How wide is the energy gap in Ca2FeClO3? It's 2.19 eV. Zinc germanate (Eg = 4.68 eV) is a wide-gap material.